Bi₂TeO₅ and holmia have band gaps of 3.21 and 5.3 eV, respectively.